| Crystal | Gap (eV) |
|---|---|
| Ga0.997B0.003Se | 1.96 |
| GaP0.5As0.5 | 2.03 |